Copper iron tin sulfide (Cu2FeSnS4) is characterized by a band gap of about 1.5 eV.

ZnS0.7O0.3 (Eg = 3.1 eV) is a wide-gap material.

For cobalt phosphosulfide (CoPS), Eg = 0.4 eV.

The band gap of La(OH)SO4 is 5.18 eV.

Osmium disulfide is characterized by a band gap of approximately 2.0 eV.

With a band gap of 0.93 eV, SnSe0.87S0.1I0.03 is a semiconductor.